Aluminium arsenide has a 2.16 eV forbidden gap. CeAl₄Ni is a metallic conductor, and has no forbidden gap. For lithium strontium hexafluoroaluminate, the forbidden gap is 10.4 eV. $E_g$(alane (AlH₃)) = 3.72 eV. YbAlB₄ has a forbidden gap of 0 eV. It is a metal. Aluminum antimonide possesses a forbidden gap of 1.6 eV.